For Tl2Mo6Se6, the band gap is zero.

The valence and conduction bands of barium molybdate are separated by approximately 4.43 eV.